{"formula": "CClGd2 (R-3m, at 2 K, by magnetometry, on a polycrystal)", "source": "measured", "magnetic order": "antiferromagnetic"}
{"formula": "Ag2Ge2Nd (I4/mmm, at 1.75 K, from isothermal magnetisation, on a single crystal)", "source": "measured", "magnetic order": "antiferromagnetic"}
{"formula": "TbCoSi2 (Cmcm, of the Tb moments, by magnetic measurements, for Tb)", "source": "measured", "magnetic order": "antiferromagnetic"}
{"formula": "CaNi3 (R-3m, though nearly ferromagnetic, down to 2 K, from magnetisation and heat capacity, on a single crystal)", "source": "measured", "magnetic order": "none"}
{"formula": "NaFeF3 (Pnma, in a weakly canted G-type pattern, at 2 K, by neutron diffraction, on a powder)", "source": "measured", "magnetic order": "antiferromagnetic"}
{"formula": "EuNiGe3 (I4mm, of the Eu moments, helical, with k about (0.25, 0.05, 0), at 1.9 K, by small-angle neutron scattering, on a single crystal, for Eu)", "source": "measured", "magnetic order": "antiferromagnetic"}
{"formula": "NiP3 (Im-3, down to 2 K, by SQUID magnetometry)", "source": "measured", "magnetic order": "none"}
{"formula": "Nd2NaRuO6 (P21/c, powder, monoclinic double perovskite, 4 K)", "source": "measured", "magnetic order": "antiferromagnetic"}